The band gap is 2.52 eV in SbI3(S8)3, against 0.16 eV in YPtSb. With a band gap of around 1.2 eV, OsSbS is a semiconductor. PdSbSe is metallic, so its band gap is 0 eV.